The accepted value for the bandgap of Na6Pb3(PS4)4 is approximately 2.7 eV.

BaPb3 has no bandgap: it is a metal.

Pb2Rh is a metal, with no bandgap.

Pb3Yb has no bandgap: it is a metal.